For rhodium diarsenide, $E_g$ = 1.15 eV. For AsOsZr, the forbidden gap is zero. With a forbidden gap of 1.06 eV, germanium diarsenide (GeAs2) is a semiconductor. AsPd5 is a metal ($E_g$ = 0 eV). The forbidden gap in As0.19P0.81 amounts to about 0.2 eV. Ca5As2(NH)2 is characterized by a forbidden gap of 2.01 eV. As0.72P0.28 and ruthenium diarsenide have forbidden gaps of 0.17 and 0.8 eV, respectively. The conduction band of Ga2.25As0.75Se2.25 lies 1.7 eV above its valence band. What is the forbidden gap of europium iron arsenide (EuFe2As2)? It has none, as it is a metal.